Table 4. Bandgap of some solids
Material	$E_g$ (eV)
Bi1.5Sb0.5Te1.7Se1.3	0.24
Bi0.5Y0.5VO4	2.7
CsBi2	0
Cs3Bi	0.5
BiBr	0.22
Cu3BiS3	1.2